compound, source, unit cell
Nb2Mn3Ga (P63/mmc), experimental, a = 4.953 Å
"IrSi3As3 (Cm, powder, 295 K)", experimental, "a = 6.848 Å, b = 7.476 Å, c = 5.692 Å"
Ce3Sn (Pm-3m), experimental, "a = 4.927 Å, 29.90 Å³ per atom"
NdTiFe11 (I4/mmm), experimental, c = 4.795 Å
"C4H5O2N5 (P21/c, 298 K)", experimental, 10.53 Å³ per atom
"Nd2Be2GeO7 (P-421m, powder, 295 K)", experimental, c = 4.889 Å
"VBiO4 (C2/c, 295 K)", experimental, 12.88 Å³ per atom
"C6H5N5 (Cc, 298 K)", experimental, 9.66 Å³ per atom
AgC4OF9 (P-1), experimental, 12.51 Å³ per atom
NaSnPHO4F (Pnma), experimental, "a = 4.81 Å, b = 5.21 Å, c = 18.853 Å, 13.12 Å³ per atom"
Ni13Sn8P3 (P-1), experimental, 14.62 Å³ per atom
"Li3V2BP4H2O17 (P21/c, 295 K)", experimental, 10.29 Å³ per atom
"WSe2 (P63/mmc, 2H)", experimental, c = 12.96 Å
Si0.999555B0.000445O2 (C2/c), experimental, "a = 7.133 Å, b = 12.389 Å, c = 7.183 Å"
"NiWO4 (P2/c, powder)", experimental, "a = 4.599 Å, b = 5.664 Å, c = 4.91 Å"
Ta0.2Hf0.8 (P63/mmc), experimental, "a = 3.185 Å, c = 5.014 Å"
V3Sn (Pm-3n), experimental, "a = 4.931 Å, 14.99 Å³ per atom"
"H5C6NO3 (P21/m, 125 K)", experimental, 9.91 Å³ per atom
"C8H5F2IN3O (P-1, 293 K)", experimental, 12.45 Å³ per atom
Dy2Ge2O7 (P41212), experimental, "a = 6.828 Å, c = 12.43 Å"
"Co3.24Mn2Ge0.76 (P63/mmc, hexagonal MgZn2-type, Co-Ge disordered, 296 K)", experimental, "a = 4.803 Å, c = 7.738 Å"
"Ce0.85Eu0.15O1.925 (Fm-3m, doped, cubic fluorite)", experimental, a = 5.426 Å
Cs2TiGe3O9 (P63/m), experimental, "a = 7.191 Å, c = 10.36 Å, 15.46 Å³ per atom"
Cr3SnN (Pm-3m), experimental, a = 3.974 Å
YbRhIn4 (Pmma), experimental, a = 8.637 Å
"AlIr (Pm-3m, polycrystal)", experimental, a = 2.988 Å
Na3Ca3AlAs4 (P63mc), experimental, "a = 9.399 Å, c = 7.21 Å, 25.07 Å³ per atom"
"TiBrO (P21/m, 18 K)", experimental, 18.60 Å³ per atom
NaVO3 (Cc), experimental, 13.74 Å³ per atom
NdRu4Sb12 (Im-3), experimental, a = 9.264 Å
CaAs3 (P-1), experimental, 22.86 Å³ per atom
"GdZn0.95Ga0.05 (Pm-3m, CsCl-type cubic, 300 K)", experimental, a = 3.599 Å